Another example is Ca₂CdTeO₆, with a band gap of 3.9 eV. With a band gap of 2.0 eV, Sm₂Ti₂S₂O₅ is a semiconductor.